RhAsS has a 1.2 eV band gap.

ErB4Rh4 is a metal (Eg = 0 eV).

CuRh2S4 is metallic, so its band gap is 0 eV.

CaRh2 is a metal, with no band gap.